The band gap is 3.1 eV for Bi12TiO20, 3.4 eV for CaLa2Ti3O10, 0 eV for TiTe2, 3.1 eV for ZnTiO3, 3.2 eV for Sr3Ti2O7, 3.44 eV for Ca0.98Mg0.02TiO3, 3.94 eV for Ca3Ti2O7, 0 eV for Ti2InC, 3.12 eV for Sr0.97La0.03TiO3 and 0 eV for Ti2Rh.